What is the gap of CaAuIn2? It has none, as it is a metal.

Consider Cs2NaYI6, which has a gap of 3.65 eV.